The bandgap in La₂CrO₆ amounts to around 2.39 eV.

For lanthanum(III) hydride, $E_g$ = 1.87 eV.